Table 8. Energy gap of some solids
Material	E_g (eV)
BiTeI	0.38
Sn1.03Te	0.21